Table 6. Band gap of some solids
Material	Eg (eV)
PtS₂	0.95
CePtSi₂	0
Zr₅Pt₃	0
Rb₂PtI₆	1.33
CaPtAs	0
PtZr	0
GaPt	0
AlPt	0
UPt₄Ge₁₂	0
AlPtU	0